Experimental results

H18PtC4N2Cl2O3 (P21/c, 100 K) was studied experimentally, and its unit cell equals 9.56 Å³ per atom. As measured, KYS2 (R-3m) is found to have a unit cell of a = 4.022 Å. As measured, SrCr2O4 (Pmmn) is found to have a unit cell of a = 5.881 Å, b = 11.643 Å, c = 5.115 Å, 12.51 Å³ per atom. CrSb (P63/mmc, powder, 295 K) was studied experimentally, and its unit cell equals a = 4.122 Å, c = 5.469 Å. ErBiW2O9 (Pnma, 293 K) was studied experimentally, and its unit cell equals a = 32.112 Å, b = 5.64 Å, c = 3.958 Å, 13.79 Å³ per atom. VOPO4 (Cc, powder, epsilon, monoclinic) was studied experimentally, and its unit cell equals a = 7.266 Å, b = 6.893 Å, c = 7.265 Å. As measured, C5H4FO (P1, 180 K) is found to have a unit cell of 9.74 Å³ per atom. Nd4MgOs (F-43m, powder) was studied experimentally, and its unit cell equals a = 14.024 Å. Tb2Tl (P63/mmc) was studied experimentally, and its unit cell equals a = 5.362 Å, c = 6.663 Å, 27.65 Å³ per atom. As measured, SmHgPd (P-62m) is found to have a unit cell of c = 3.836 Å. As measured, LiSmEuH2O2 (I4/mmm, powder, K2NiF4-type tetragonal) is found to have a unit cell of a = 3.578 Å, c = 12.992 Å. PrN (Fm-3m) was studied experimentally, and its unit cell equals a = 5.15 Å, 17.07 Å³ per atom. Rb3AgO2 (P212121) was studied experimentally, and its unit cell equals a = 12.8 Å, b = 12.848 Å, c = 14.329 Å, 24.55 Å³ per atom. CoCr0.4Fe1.6O4 (Fd-3m) was studied experimentally, and its unit cell equals a = 8.408 Å. As measured, Sr2TbRuO6 (P21/c, powder) is found to have a unit cell of a = 5.788 Å, b = 5.811 Å. As measured, KIO2F2 (Pca21) is found to have a unit cell of b = 5.979 Å. As measured, C8H24Br3N4O4Pd (C2, 323 K) is found to have a unit cell of 9.55 Å³ per atom. KO (Cmce) was studied experimentally, and its unit cell equals a = 6.736 Å, b = 7.001 Å, c = 6.479 Å, 19.10 Å³ per atom. As measured, Ag (Fm-3m) is found to have a unit cell of a = 4.08 Å. BaYCo4O7 (P63mc) was studied experimentally, and its unit cell equals a = 6.291 Å, c = 10.269 Å, 13.54 Å³ per atom. CsAu (Pm-3m) was studied experimentally, and its unit cell equals a = 4.262 Å, 38.71 Å³ per atom. As measured, La2MgTiO6 (P21/c, powder) is found to have a unit cell of b = 5.574 Å. EuGa2 (Imma, powder, 293 K) was studied experimentally, and its unit cell equals a = 4.646 Å, b = 7.625 Å, c = 7.638 Å. Y2HfS5 (Pnma) was studied experimentally, and its unit cell equals a = 11.459 Å, b = 7.721 Å, c = 7.221 Å, 19.96 Å³ per atom.